{"formula": "KCdCO3F (P-6c2)", "source": "experimental", "unit cell": "a = 5.135 Å, c = 8.846 Å"}
{"formula": "FeGeO3 (C2/c)", "source": "experimental", "unit cell": "11.36 Å³ per atom"}
{"formula": "MgAg0.965Ni0.005Sb0.99 (I-4c2, doped, tetragonal alpha, 20 K)", "source": "experimental", "unit cell": "a = 9.118 Å, c = 12.622 Å"}
{"formula": "CoFeMnAl (F-43m, powder)", "source": "experimental", "unit cell": "a = 5.79 Å"}
{"formula": "ZnIn2S4 (Fd-3m)", "source": "experimental", "unit cell": "a = 10.59 Å, 21.21 Å³ per atom"}
{"formula": "Sr3V2O7 (I4/mmm)", "source": "experimental", "unit cell": "a = 3.839 Å, c = 20.262 Å"}
{"formula": "RbTmS2 (R-3m)", "source": "experimental", "unit cell": "a = 4.02 Å, c = 22.838 Å"}
{"formula": "Cu2CdSiS4 (Pmn21, 296 K)", "source": "experimental", "unit cell": "a = 7.609 Å, b = 6.481 Å, c = 6.249 Å"}